Tl2SnHgSe4
Bandgap: 1.26 eV

Bi12SnO20
Bandgap: 2.86 eV

Ba2SnS5
Bandgap: 2.38 eV

SnBi2S4
Bandgap: 0.54 eV

TiSnO3
Bandgap: 1.82 eV

Nb3Sn
Bandgap: 0 eV

FeSn
Bandgap: 0 eV

Gd2Sn2O7
Bandgap: 4.9 eV

Rh4Sn13Sr3
Bandgap: 0 eV

Ba3SnSb2Se8
Bandgap: 0.97 eV